Hf₃SeS₅
Band-gap energy: 1.73 eV

hafnium nitride chloride
Band-gap energy: 3.5 eV

hafnium(IV) selenide
Band-gap energy: 1.13 eV

HfS0.51Se1.49
Band-gap energy: 1.35 eV